URhIn5 is metallic, so its bandgap is 0 eV. Ca2InSbO6 has a bandgap of 4.5 eV. TmIn3 is a metallic conductor, and has no bandgap. HgIn2S4 possesses a bandgap of 2.0 eV. It takes approximately 1.25 eV to lift an electron across the bandgap of InSe. Consider Zn3GaInS6, which has a bandgap of approximately 3.26 eV. The bandgap in In3As1.989P1.011 amounts to approximately 0.7 eV. InAs0.4Sb0.6 is a narrow-gap material. Its bandgap is approximately 0.1 eV. Ba2YInSe5 is a semiconductor with a bandgap of approximately 2.31 eV. In2Mo15Se19 has no bandgap: it is a metal.